Task: give the experimental result for Ni0.98Mn0.02O (R-3m, nanostructure, UV-visible absorption).
Answer: band gap 3.69 eV

Q: What band gap has been measured for BaTiO3 (P4mm, powder, diffuse reflectance)?
A: 3.1 eV.

Task: give the experimental result for GaAs0.71Sb0.29 (F-43m, nanostructure, zinc blende, micro-photoluminescence, 300 K).
Answer: band gap 1.02 eV

Q: What band gap has been measured for Al0.11Ga0.89As (F-43m, zincblende alloy, photoluminescence, 1.8 K)?
A: 1.7 eV.

Task: give the experimental result for Ni0.984Li0.016O (R-3m, diffuse reflectance).
Answer: band gap 3.85 eV

Task: give the experimental result for BiOI (P4/nmm, powder, optical absorption edge).
Answer: band gap 1.71 eV

Task: give the experimental result for CsSn2Br5 (I4/mcm, powder, diffuse reflectance).
Answer: band gap 3.3 eV

Q: What band gap has been measured for Ga2HgS4 (I-4, extrapolated to 0 K, by photoluminescence excitation, on a single crystal)?
A: 3.0 eV.

Q: What band gap has been measured for WS2 (P63/mmc, monolayer, single layer 1H)?
A: 2.4 eV.

Task: give the experimental result for NaI (Fm-3m, at an uncertain temperature).
Answer: band gap 5.9 eV

Task: give the experimental result for FeSi (P213, cubic, electrical resistivity).
Answer: band gap 0.06 eV

Task: give the experimental result for Ti0.98Mg0.02O2 (I41/amd, nanostructure, diffuse reflectance).
Answer: band gap 3.2 eV

Q: What band gap has been measured for Lu0.5Sc0.5FeO3 (P63cm, hexagonal, UV-Vis absorption, 300 K)?
A: 1.75 eV.

Task: give the experimental result for Ga2Ru (Fddd, polycrystal, 95% dense, Arrhenius fit of resistivity above 500 K).
Answer: band gap 0.36 eV

Q: What band gap has been measured for CsSn2Br5 (I4/mcm, UV-vis absorption edge)?
A: 3.2 eV.

Q: What band gap has been measured for CuGa0.16In0.84Se2 (I-42d, absorption edge from reflectance and transmittance)?
A: 1.11 eV.

Task: give the experimental result for Sn0.917In0.083S (Pnma, film, optical absorption).
Answer: band gap 1.09 eV

Q: What band gap has been measured for BN (P63/mmc, few layer, 3 layers, hexagonal, trilayer, scanning tunnelling spectroscopy, 4.7 K)?
A: 6.2 eV.

Task: give the experimental result for GeTe (R3m, film, crystalline, optical spectroscopy).
Answer: band gap 0.55 eV

Q: What band gap has been measured for HgCr2Se4 (Fd-3m, ARPES, 20 K)?
A: 0.3 eV.

Task: give the experimental result for In6Se7 (P21/m, microtransmittance, 300 K).
Answer: band gap 0.73 eV

Q: What band gap has been measured for Mg2PN3 (Cmc21, powder, N K-edge X-ray emission and absorption spectroscopy)?
A: 5.3 eV.

Task: give the experimental result for Tb4Ti(SeO)4 (C2/m, polycrystal, transport gap: twice the Arrhenius activation energy of conductivity below 300 K).
Answer: band gap 0.33 eV

Task: give the experimental result for NbFeO4 (Pbcn, photoelectrochemical spectral response).
Answer: band gap 2.08 eV